YVSe₂O₈
Bandgap: 2.7 eV

Cs₅P₅Se₁₂
Bandgap: 2.17 eV

Cu₂HgSnSe₄
Bandgap: 0.17 eV

La₃LuSe₆
Bandgap: 1.26 eV

Dy₄Ti(SeO)₄
Bandgap: 0.31 eV

CsNi₂Se₂
Bandgap: 0 eV

Cd0.56Mg0.44Se
Bandgap: 2.7 eV

KAgPSe₃
Bandgap: 2.39 eV

GaTe0.65Se0.35
Bandgap: 1.8 eV

LiIn₂CuSe₄
Bandgap: 1.5 eV